Technetium (Tc) has no bandgap: it is a metal.

ThTc2 is a metal (Eg = 0 eV).